Zr2SeC is a metal, with no band gap.

MoVC is a metal (Eg = 0 eV).